The valence and conduction bands of CsCdTmTe₃ are separated by 2.01 eV. It takes around 0.09 eV to lift an electron across the bandgap of TmSbPd.